| Material | Band gap (eV) |
|---|---|
| Hg₃Mg₅ | 0 |
| Mg(SbO₃)₂ | 4.05 |
| magnesium bromide (MgBr₂) | 8.2 |
| BaFMgBi | 0.9 |